ScGe2 is a metal ($E_g$ = 0 eV). CeNiGe3 is a metal, with no bandgap. How wide is the bandgap in Cu0.675Ga0.62Ge0.365S2? It's 2.24 eV. Another example is Ag2PbGeS4, with a bandgap of 1.68 eV. CeFeGe3 is a metal, with no bandgap. Bi12GeO20 is a wide-gap material with a bandgap of around 3.25 eV.